Hg3Te2Cl2 is a semiconductor with a bandgap of approximately 2.63 eV.

For Cs2SnCl4.25Br1.75, the bandgap is around 3.77 eV.

Consider CsTl0.84Cl3, which has a bandgap of 2.5 eV.

The bandgap of Na3Sn2ClF6 (3.88 eV) is narrower than that of CsPb2Cl3.57Br1.43 (4.1 eV).

Y2Cl3 is known to have a bandgap of 1.14 eV.